## Li2CoNiO4 (R-3m)
Lab-measured results
unit cell: a = 2.841 Å, c = 14.113 Å

## SrSnP2O8 (C2/c, 293 K)
Lab-measured results
unit cell: 13.23 Å³ per atom

## Li3NbO4 (I23)
Lab-measured results
unit cell: a = 8.429 Å, 9.36 Å³ per atom

## BaAg2Te2 (Pnma)
Lab-measured results
unit cell: a = 10.89 Å, b = 4.608 Å, c = 11.813 Å